Band gap
- CsAgCl₂: 4.17 eV
- CsCdCl₃: 4.75 eV
- Cs₂NaBiCl₆: 3.42 eV
- CsIO₂F₂: 4.5 eV
- Cs₂PtBr₆: 1.88 eV
- CsGdZnS₃: 3.7 eV